Laboratory data

compound, source, formation enthalpy [kJ/mol]
AlHO2 (Cmc21), experimental, -996
"ScIr2 (Fd-3m, powder)", experimental, -199